CsZnAgS2 is a semiconductor with a band gap of approximately 2.12 eV.

Ag2GeS3 has a wider band gap (1.98 eV) than AgTlSe2 (0.72 eV).

Ag2PbGeS4 is known to have a band gap of about 1.68 eV.